For AuMn, the band gap is zero.

What is the band gap of Zr3Au? It has none, as it is a metal.

Yb3In3Ge2Au is a metal ($E_g$ = 0 eV).

For AuIn5Te8, the band gap is 0.77 eV.

BaAu2S2 has a 2.49 eV band gap.

AuPb3 is a metallic conductor, and has no band gap.

CuAuSe4 is characterized by a band gap of approximately 0.52 eV.

What is the band gap of Ag3AuSe2? It is 0.9 eV.

Cs2Au2Br6 is a semiconductor whose band gap is 1.6 eV.

What is the band gap of AuIn? It has none, as it is a metal.